| Crystal | $E_g$ (eV) |
|---|---|
| Gd3Ga3Al2O12 | 5.96 |
| UAl2 | 0 |